Reported measurements

CsCeSe2 (R-3m, powder, delafossite-type, rhombohedral, hexagonal setting) | measured | unit cell a = 4.4 Å, c = 24.85 Å
C6H7O4NCl2 (P21/c, 293 K) | measured | unit cell 11.3 Å³ per atom
BaV4O9 (P2/c, 200 K) | measured | unit cell 11.7 Å³ per atom
Sc (P63/mmc, 298 K) | measured | unit cell a = 3.31 Å, c = 5.28 Å
SmO (Fm-3m, powder, rock salt) | measured | unit cell a = 4.94 Å
EuH6Au3C6N6O3 (P63/mcm, 296 K) | measured | unit cell a = 6.64 Å, c = 18.27 Å, 13.9 Å³ per atom
CuC5O2N3H5I (P21/c, 296 K) | measured | unit cell 12.8 Å³ per atom
In0.132Sn0.66Pd3.208 (I4/mmm) | measured | unit cell a = 4.07 Å, c = 7.52 Å
In2Si2O7 (C2/m, 300 K) | measured | unit cell a = 6.63 Å, b = 8.6 Å, c = 4.71 Å
ErSnAu (F-43m) | measured | unit cell a = 6.61 Å, 24.0 Å³ per atom
SnMo6S8 (R-3) | measured | unit cell a = 9.16 Å, c = 11.38 Å, 18.4 Å³ per atom
KHS (P21/m, powder, 4 K) | measured | unit cell a = 4.31 Å, b = 4.91 Å, c = 6.54 Å
H16C6NCl (P31c, 120 K) | measured | unit cell a = 8.25 Å, c = 7 Å, 8.6 Å³ per atom
C14H8F16I2N2 (P-1, 90 K) | measured | unit cell a = 5.33 Å, b = 7.39 Å, c = 14.68 Å
Pr4NiMg (F-43m) | measured | unit cell a = 14.04 Å
Te6IrBr3 (R-3c) | measured | unit cell a = 14.62 Å, c = 9.85 Å
AsS (P21/c, 293 K) | measured | unit cell 25.0 Å³ per atom
Na3Bi (P63/mmc) | measured | unit cell a = 5.45 Å
Re0.89Fe0.11 (P63/mmc, film) | measured | unit cell a = 2.75 Å, c = 4.43 Å
NbGeIr (Pnma) | measured | unit cell a = 6.45 Å, b = 3.89 Å, c = 7.41 Å, 15.5 Å³ per atom
LiH4C4SO6F3 (P21/c, 110 K) | measured | unit cell 11.3 Å³ per atom
TmH7C6O8 (P21/c, 296 K) | measured | unit cell 10.7 Å³ per atom
Li3Fe2P3O12 (R-3) | measured | unit cell a = 8.32 Å, c = 22.46 Å, 11.2 Å³ per atom
KNiSO4F (Pna21, 295 K) | measured | unit cell a = 12.89 Å, b = 6.42 Å, c = 10.63 Å, 13.7 Å³ per atom
Ba3NiSb2O9 (P63mc) | measured | unit cell a = 5.84 Å, c = 14.39 Å, 14.2 Å³ per atom
Na2CuF4 (P21/c) | measured | unit cell b = 9.37 Å
Eu0.882Ba0.118O (Fm-3m, rock salt) | measured | unit cell a = 5.19 Å
SmRuPO (P4/nmm, powder) | measured | unit cell a = 3.99 Å, c = 8.06 Å
SrTa2Bi2O9 (Cmc21) | measured | unit cell a = 24.98 Å, b = 5.53 Å, c = 5.53 Å, 13.7 Å³ per atom
Sr4As3 (Pbam) | measured | unit cell a = 12.19 Å, b = 12.78 Å, c = 10.96 Å, 30.5 Å³ per atom
MnC4IO4 (P21/c) | measured | unit cell 18.4 Å³ per atom
CaMg2Ni9 (R-3m) | measured | unit cell c = 23.79 Å